Ce₇Ni₃ has a band gap of 0 eV. It is a metal.

CeRu₂Ge₂ is a metallic conductor, and has no band gap.

CeAl₂ is metallic, so its band gap is 0 eV.

The band gap in Ce₃I(SiS₄)₂ amounts to 2.92 eV.

CeNi₂B₂C is metallic, so its band gap is 0 eV.

What is the band gap of CeRh₃C? It has none, as it is a metal.